Rb2SnCl6
Band-gap energy: 4.42 eV

RbH3(SeO3)2
Band-gap energy: 4.84 eV

Rb3Cu8S6
Band-gap energy: 0 eV

RbPb2Cl5
Band-gap energy: 4.83 eV

RbWTaO6
Band-gap energy: 3.8 eV

Rb
Band-gap energy: 0 eV